The accepted value for the forbidden gap of Cd(InTe2)2 is 1.15 eV. Cadmium(II) chloride (CdCl2) is an insulator with a forbidden gap of 6.4 eV.